LaTmS3 ($E_g$ = 1.6 eV) is a semiconductor. LaOI is known to have a gap of about 4.82 eV.